How wide is the bandgap in Ba2LaBiO6? It's 1.6 eV.

Bi2CrO6 has a 2.05 eV bandgap.